With a band gap of 2.75 eV, BiOBr is a semiconductor.

RbPb2Br5 has a 3.51 eV band gap.

The band gap of Mo6S3Br6 is around 1.64 eV.

Consider BiI0.3Br0.7, which has a band gap of approximately 0.2 eV.